When Na0.92K0.08CN (Pmmn, 10 K) is measured, the unit cell is a = 3.683 Å, b = 5.536 Å, c = 4.815 Å.

Researchers measured LaGaO3 (Pnma, polycrystal, 95% dense) and found that its unit cell is b = 7.773 Å.